Table 7. Energy gap of some solids
Material	$E_g$ (eV)
Cu3SbSe3	0.95
Cu2Sn0.5Si0.5S3	1.4